The valence and conduction bands of thorium nitride chloride are separated by about 3.79 eV.

Consider K₂Cu₂ThS₄, which has a bandgap of 2.17 eV.